According to lab measurements, CsSnBr3 (Pm-3m, of diffusion, which may include making the defects, from 230 to 418 K, by NMR spin-lattice relaxation, on a sample made in solution, for Br) has a migration barrier of 0.299 eV. According to lab measurements, Cl4GaLi (P21/c, as the activation energy of local diffusion, from 100 to 400 K, by muon-spin spectroscopy, on a powder, for Li) has a migration barrier of 0.479 eV. In the laboratory, LiF (Fm-3m, for intrinsic diffusion, which includes making the defects, above 830 K, by nuclear magnetic relaxation, on a single crystal, for F) shows a migration barrier of 2.2 eV.